Cd3As1.32P0.68 (Eg = 0.23 eV) is a narrow-gap material.

PrOs4P12 has a band gap of 0 eV. It is a metal.

The band gap is 2.12 eV in P2Pd3S8, against 2.0 eV in CrPS4 (C2).

For GaAs0.6P0.4, the band gap is approximately 1.91 eV.

GaP0.8As0.2 has a 2.2 eV band gap.